Cd5Te4Se has a band gap of 1.43 eV.

Consider cadmium tetraphosphide, which has a band gap of 1.0 eV.

K2Cd(SeO3)2 is a wide-gap material with a band gap of 4.77 eV.

Ca2CdP2 is a semiconductor whose band gap is approximately 1.98 eV.

CsCdInTe3 has a 1.78 eV band gap.

E_g(Cd3In2Te6) = 1.16 eV.